The band gap of LiMgP is 2.43 eV.

Another example is Mg2Ge0.8Si0.2, with a band gap of about 0.71 eV.